Values from experiment

- Mg2GeO4 (Fd-3m, polycrystal): Pressure derivative dK/dP of the bulk modulus of Mg2GeO4 spinel under hydrostatic pressure up to 3 GPa (positive: stiffens on compression): value (measured) 4.1 GPa/GPa
- SnO2 (P42/mnm): Pressure derivative of the adiabatic bulk modulus, dKs/dP, of rutile-type SnO2 between 1 bar and 10 kbar (Voigt-Reuss-Hill average; positive means stiffening under compression): value (measured) 5.5 GPa/GPa
- HfC (Fm-3m, polycrystal): Pressure derivative of the bulk modulus, dB/dP, of polycrystalline HfC under compression, from ultrasonic sound velocities (positive means it stiffens; B = 272.6 GPa at zero pressure): value (measured) 3.44 GPa/GPa
- Zr (P63/mmc): Hydrostatic pressure derivative dC44/dP of the adiabatic shear constant C44 of hcp Zr, linear up to 4.7 kbar (negative = softens under compression): value (measured) -0.22 GPa/GPa
- SnO2 (P42/mnm): Hydrostatic pressure derivative of the bulk modulus, dB/dP (positive: stiffens under compression): value (measured) 5.13 GPa/GPa